Forbidden gap
- AgF: 2.8 eV
- CsAgSe4: 1.63 eV